CuAl0.5Ga0.5O2's bandgap is 2.84 eV.

Li3AlP2 is a semiconductor whose bandgap is approximately 2.75 eV.

Take the bandgap of AlAs to be 2.16 eV.

What is the bandgap of NpAl2? It has none, as it is a metal.